GdTe is metallic, so its bandgap is 0 eV.

BiGdO3 is a semiconductor with a bandgap of approximately 2.25 eV.